{"formula": "Ni (Fm-3m): Initial slope of the absolute saturation moment of fcc Ni-Sb solid solutions with Sb content: change in total moment per Sb atom substituted for Ni, in the dilute limit (negative means the moment falls)", "source": "lab-measured", "value [muB per Sb atom]": -3.6}
{"formula": "Fe (Im-3m): Slope of the mean saturation moment per atom of bcc Fe against Sb atom fraction, in iron-rich solid solutions (negative: the moment falls linearly as Sb replaces Fe, by less than simple dilution would give)", "source": "lab-measured", "value [muB per Sb atom]": -1}